| Crystal | $E_g$ (eV) |
|---|---|
| potassium calcium niobate | 3.5 |
| K2FeGe3Se8 | 1.95 |